Band-gap energy
- Pb2.2Sn0.8O4: 2.5 eV
- Si6O3H6: 2.6 eV
- CaMnGe2O6: 3.44 eV
- calcium orthostannate: 5.05 eV